Band gap
- LiGa2Rh: 0 eV
- Y2Rh3Sn5: 0 eV
- Sc3Rh: 0 eV
- Ce2Rh3Si5: 0 eV
- Rh3Y: 0 eV
- B4Ru4Sc: 0 eV